Reported measurements

[lab-measured] BaMg(CO3)2 (R-3c): bulk modulus = 66.2 GPa
[lab-measured] CaC6 (R-3m, rhombohedral, 300 K): bulk modulus = 119 GPa
[lab-measured] Ca3Co2O6 (R-3c, powder, 295 K): bulk modulus = 154 GPa
[lab-measured] TeO2 (P41212, 0 K): bulk modulus = 48.7 GPa